La₂CaB₁₀O₁₉ is an insulator. Its band gap is 8.3 eV.

LaRu₄As₁₂ has no band gap: it is a metal.

LaSeF (P4/nmm) is a semiconductor. Its band gap is 2.2 eV.

LaNi₂Cu₃ is a metal (Eg = 0 eV).